| Material | Forbidden gap (eV) |
|---|---|
| Li4WO5 | 4.0 |
| Ba2WO5 | 3.9 |
| CuWO4 | 2.3 |
| WB2 | 0 |
| Sr2NiWO6 | 3.17 |
| Xe | 9.3 |